Band gap
- CsAl0.33W1.67O6: 3.5 eV
- SbO2: 3.26 eV
- KPb2C2O6F: 3.9 eV
- Ba2In2O5: 2.94 eV
- Bi3TiNbO9: 3.1 eV
- Co(SbO3)2: 1.82 eV
- Sr2CeIrO6: 0.3 eV
- Gd2TiZnO6: 3.8 eV
- Ca5Mg4(VO4)6: 2.59 eV
- Gd3Al5O12: 5.87 eV